Table 1. Bandgap of some solids
Material	Eg (eV)
Ga2SnTa5	0
gallium monoarsenide	1.42
calcium thiogallate (CaGa2S4)	4.2
Cu0.68Ga0.64Ge0.35S2	2.3
Ga2O3 (β)	4.85
Ga0.6In1.4Se3	2.09